Laboratory data

MgZn2 (P63/mmc) by measurement -> elastic constant C66 30.9 GPa
UPt3 (P63/mmc) by measurement -> elastic constant C66 83.67 GPa
NaNO3 (R-3c) by measurement -> elastic constant C66 17.9 GPa
BaClF (P4/nmm) by measurement -> elastic constant C66 23.8 GPa
SmScO3 (Pnma, by resonant ultrasound spectroscopy, on a single crystal) by measurement -> elastic constant C66 117.2 GPa
MgF2 (P42/mnm, 300 K) by measurement -> elastic constant C66 95.6 GPa
ErVO4 (I41/amd) by measurement -> elastic constant C66 17.7 GPa
La2CuO4 (Cmce, orthorhombic) by measurement -> elastic constant C66 66.9 GPa